PbSbO2Br
Band-gap energy: 2.67 eV

BaPb3
Band-gap energy: 0 eV